GaV4Se8 exhibits a band gap of 0.17 eV.

For Bi0.6Dy0.4VO4, Eg = 2.62 eV.

Sr4V2(Se2O7)3 has a 2.66 eV band gap.

The band gap of V0.3333TiS2 is 0 eV, as it is metallic.